Values from experiment

As measured, HfV2Ga4 (I4/mmm) is found to have a superconducting temperature of 4.1 K.

As measured, LaOs4Sb12 (Im-3) is found to have a superconducting temperature of 0.74 K.

As measured, Pd3Bi2Se2 (C2/m, roughly, by electrical resistivity, on a single crystal) is found to have a superconducting temperature of 0.8 K.

As measured, CaAlSi (P63/mmc, roughly, by zero-field-cooled magnetisation, on an arc-melted sample) is found to have a superconducting temperature of 7.8 K.

LaIr2Si2 (P4/nmm, by heat capacity, on a polycrystal) was studied experimentally, and its superconducting temperature equals 1.24 K.

UAl3Ni2 (P6/mmm) was studied experimentally, and its superconducting temperature equals 1.06 K.

LaNiSi (I41md, by magnetic susceptibility, on a polycrystal) was studied experimentally, and its superconducting temperature equals 1.25 K.

As measured, CeRh2As2 (P4/nmm, from the specific heat, on a single crystal) is found to have a superconducting temperature of 0.32 K.